| formula | highest zone-centre phonon [cm⁻¹], experimental |
|---|---|
| KAuC2 (P4/mmm, powder) | 1997 |
| Li2Mn3CoO8 (Fd-3m) | 635 |
| WSe2 (P63/mmc, few layer, 4 layers, 2H) | 308 |
| CuInSe2 (I-42d, film, tetragonal chalcopyrite) | 214 |
| BiSBr (Pnma) | 286.7 |
| EuC2 (C2/c, powder) | 1837 |
| BiSBr (Pnma, at room temperature, by Raman spectroscopy, on crystals) | 287 |
| BaTiO3 (P4mm, polycrystal) | 519 |
| Ag2WO4 (Fd-3m, powder) | 912 |
| CsBH4 (Fm-3m, powder, 295 K) | 2287 |
| TbMnO3 (Pnma, orthorhombic perovskite, 300 K) | 644.4 |
| Zr1.0104Hf0.0097Si0.9709P0.0073O4 (I41/a) | 886.4 |